Take the band gap of caesium fluoride (CsF) to be 9.9 eV.

The accepted value for the band gap of RbBe2BO3F2 is about 8.18 eV.

Silver monofluoride (AgF) possesses a band gap of 2.8 eV.

The accepted value for the band gap of Bi7O5F11 is around 4.05 eV.

E_g(SmSF) = 2.53 eV.

The accepted value for the band gap of indium fluoride (InF3) is 8.2 eV.